Take the energy gap of CuGa0.95In0.05Se2 to be 1.65 eV. ErMo₆Se₈ is metallic, so its energy gap is 0 eV. Gd1.05Sc0.95Se3 exhibits an energy gap of 1.2 eV. Consider SnS1.2Se0.8, which has an energy gap of approximately 1.71 eV. For Sb2Se1.5Te1.5, the energy gap is around 0.09 eV. Take the energy gap of Cu₃PS₃Se to be 2.06 eV.